Consider TbO₂, which has a band gap of 2.0 eV. Lu0.5Tb0.5VO4 possesses a band gap of 3.0 eV.